Sr2ZnTeO6 has a 4.14 eV band gap.

Sr2InO3CuSe's band gap is 1.88 eV.